Values from experiment

Ta (Im-3m, 300 K): Volume per atom of bcc Ta compressed to 10.6 GPa in helium at 300 K (1986 ruby scale), down from 18.033 A^3 at ambient pressure | experimental | value 17.14 A^3/atom
SiNi (P213, powder): Volume per atom of NiSi in the FeSi-type P213 phase at ambient pressure and room temperature (the MnP-type Pnma phase has 12.1499 A^3 per atom) | experimental | value 11.429 A^3/atom
Y (Im-3m): Volume per atom of the Fddd phase of yttrium (oF16), measured under 102 GPa | experimental | value 15.27 A^3/atom
SiNi (P213, powder): Volume per atom of NiSi in the MnP-type Pnma phase at ambient pressure and room temperature (the P213 phase has 11.4289 A^3 per atom) | experimental | value 12.15 A^3/atom
Ir (Fm-3m, powder): Volume per atom at ambient conditions of fcc Ir with 25 at.% of the Ir replaced by Ru; smaller than the 14.156 A^3/atom of pure Ir, so Ru contracts the lattice | experimental | value 14.01 A^3/atom